| Compound | E_g (eV) |
|---|---|
| MgSrSnSe₄ | 1.8 |
| Mg(ScSe₂)₂ | 2.3 |
| Zn0.4Mg0.6WO4 | 4.76 |
| lithium magnesium germanate | 5.47 |